For Ta₄AlC₃, the band gap is zero.

RhTa has a band gap of 0 eV. It is a metal.

The band gap in Ba₂ScTaO₆ amounts to 4.66 eV.

Ta₃Al is metallic, so its band gap is 0 eV.

With a band gap of about 4.75 eV, Sr₅Ta₄O₁₅ is a wide-gap material.

CrTaO₄ possesses a band gap of about 2.82 eV.